Ce2Re3Si5 is metallic, so its band gap is 0 eV. The conduction band of RbCuTeS3 lies 1.95 eV above its valence band. The band gap in Rb2Ag2GeSe4 amounts to about 1.83 eV. Take the band gap of rubidium tetrachloroaurate to be 2.37 eV. RbEr2AsS7 possesses a band gap of about 2.42 eV. It takes 2.23 eV to lift an electron across the band gap of RbBiGeS4. The valence and conduction bands of trirubidium antimonide (Rb3Sb) are separated by 1.0 eV. The band gap of RbFe2As2 is 0 eV, as it is metallic. Rb2Hg3Sn2S8 is characterized by a band gap of 2.4 eV. RbV3Sb5 is metallic, so its band gap is 0 eV.